Bandgap
- SrY2S4: 3.1 eV
- SrLa4Ti4O15: 3.82 eV
- Sr2MoO4: 0 eV
- SrTiO3: 3.2 eV
- SrGeO3 (Pm-3m): 2.7 eV
- SrNi2Ge2: 0 eV
- SrO: 5.8 eV
- SrPdGe3: 0 eV
- Na2SrGeS4: 3.8 eV
- Sr2MnGe2OS6: 3.2 eV